Some typical values of the bandgap are 0.27 eV for Ta2NiS5, 3.92 eV for KSrPS4, 0.6 eV for AgBi3S5 and 4.1 eV for BaAl2S4.